Reported measurements

formula	Néel temperature (experimental) [K]
BaYMn2O6 (P2)	195
PrFeAsO (P4/nmm, roughly, of the Fe moments, by neutron diffraction, on a polycrystal, for Fe)	127
Co(AsO3)2 (P-31m)	20
SrMn2As2 (P-3m1, by heat capacity, on a single crystal)	120
Mn3NiN (Pm-3m, of the Mn moments, by neutron diffraction, on a powder, for Mn)	266
MoOPO4 (P4/n, by neutron diffraction, on a single crystal)	16.2
Yb(FeGe)6 (P6/mmm, roughly, of the Fe moments, by neutron diffraction, on a single crystal, for Fe)	500
PrSn3 (Pm-3m, by Mössbauer spectroscopy and susceptibility, on a powder)	8.6
TbCrO4 (I41/a, by heat capacity and neutron diffraction)	29
ErCoSn (Pnma, of the Er moments, for Er)	4
GaGdMg (P-62m)	15.3
AuPrSn (P63mc, by neutron diffraction and magnetometry)	2.8
La(MnGe)2 (I4/mmm, with a ferromagnetic component too below 325 K)	425
CeAl5Ni2 (Immm, of the Ce moments, for Ce)	2.6
CeAlPd (Pmmn, roughly, by heat capacity, on a polycrystal)	2.55
FeBr2 (P-3m1)	14.2
EuNiGe3 (I4mm, of the Eu moments, by susceptibility and heat capacity, on a single crystal, for Eu)	13.2
V3O5 (P2/c)	75
Eu2Sn5Au2 (P21/m, give or take 0.5, by magnetic measurements)	5.8
Mn2FeSbO6 (P21/c, roughly, from a peak in the magnetisation, on a polycrystal)	60
Tb4PtGa12 (Im-3m, by magnetic measurements, on a single crystal)	12
GePrRu (P4/nmm, of the Pr moments, by susceptibility and neutron diffraction, for Pr)	62
GdIn3 (Pm-3m, by magnetic susceptibility, on a single crystal)	46
Mn3Pt (Pm-3m)	475
Ce2Ni2Sn (Immm, of the Ce moments, by magnetisation and resistivity, for Ce)	4.7
YbBi2ClO4 (P4/mmm, by heat capacity, on a powder)	0.25
CoCl2 (R-3m)	24.9
In3Pu (Pm-3m, by nuclear quadrupole resonance)	14
GdBi (Fm-3m, by magnetic susceptibility, on a single crystal)	27.5
DyMnSi (Pnma, of the Mn moments, by susceptibility and neutron diffraction, on a powder, for Mn)	400
Al3Np (Pm-3m, roughly, by neutron diffraction and Mössbauer spectroscopy, on a polycrystal)	37
HoZn2 (Imma, by neutron diffraction, on a powder)	13.5